| Compound | $E_g$ (eV) |
|---|---|
| CsIO2F2 | 4.5 |
| LaS0.254Se0.746F | 2.28 |
| LiYF4 | 10.3 |
| LaFS0.81Se0.19 | 2.53 |
| BaSF | 2.7 |
| K2SiF6 | 9.6 |